Band gap
- Ge(SeO₃)₂: 5.27 eV
- Cu1.97Zn0.98Ge0.09Si0.93Se4: 2.04 eV
- LiGaGe₂Se₆: 2.64 eV
- Pb0.97Ge0.03Se: 0.25 eV
- MnGeN₂: 2.5 eV
- Ca₃Ir₄Ge₄: 0 eV
- GeV₄S₈ (F-43m): 0.3 eV
- Ca₂Ge₇O₁₆: 5.5 eV
- Sr₂CoGe₂S₆O: 2.77 eV
- GeI₂: 2.59 eV